It takes 2.9 eV to lift an electron across the band gap of Zn₂In₂O₅. Ca₂ZnN₂'s band gap is approximately 1.6 eV.